Mg(SbO3)2's forbidden gap is 4.05 eV.

Bi(BO2)3 ($E_g$ = 4.55 eV) is a wide-gap material.

LaGaO3 has a 4.4 eV forbidden gap.

Consider CuSeO3, which has a forbidden gap of around 3.9 eV.

Ga1.2In0.8O3 ($E_g$ = 3.82 eV) is a wide-gap material.

How wide is the forbidden gap in Ag2Mo2O7? It's about 2.63 eV.

The forbidden gap of Nb2Sn2O7 (2.3 eV) is narrower than that of TbCrO3 (3.27 eV).

The forbidden gap is 2.44 eV in SrCrO4, against 1.55 eV in CaMnO3.